| Material | $E_g$ (eV) |
|---|---|
| Cu0.665Ga0.635Ge0.36S2 | 2.28 |
| Ga2Sn2S5 | 2.14 |
| AgAl0.2Ga0.8O2 | 2.31 |
| Zn0.12Mn0.88Ga2Se4 | 2.65 |